{"formula": "Ca2SiO4 (P21/c, at 589 nm, greatest principal value)", "source": "lab-measured", "refractive index": 1.73}
{"formula": "NaSi3BO8 (P-1, at 589 nm, middle principal value)", "source": "lab-measured", "refractive index": 1.565}